Experimental results

[experimental] Cu3PdN (Pm-3m, film, 60 nm): Out-of-plane lattice constant (±0.01 Å) of an as-grown (001) epitaxial Cu3PdN film with residual biaxial compression in the (001) plane: with the in-plane constant at 3.83 ± 0.01 Å (about 0.6% below the bulk 3.854 Å), the out-of-plane constant is about 0.4% above bulk: value = 3.87 A
[experimental] AlF3 (R-3c, powder, 295 K): Hexagonal lattice constant a when compressed to 1.4 GPa (4.9295 Å at zero pressure): value = 4.877 A
[experimental] In (I4/mmm): Room-temperature basal edge of the face-centred tetragonal cell (sqrt(2) times the I4/mmm a) of indium with 4.58 at.% Cd; Cd raises it from the 4.5998 A quoted for pure In: value = 4.6297 A
[experimental] GaS (P63/mmc, 3-layer polytype, film): In-plane lattice constant a of GaS in the rhombohedral R-3m phase (hexagonal axes; the value itself, not a shift), slightly larger than the 3.587 A measured for the P63/mmc (2H) phase in the same work: value = 3.594 A